Table 4. Bandgap of some solids
Material	$E_g$ (eV)
SrCuO2	1.42
Cu3HoS3	1.65